SrTi(PO4)2
Band gap: 3.6 eV

K2V3O8
Band gap: 0.5 eV

Mn3TeO6
Band gap: 2.6 eV

PbTa2V2O11
Band gap: 2.24 eV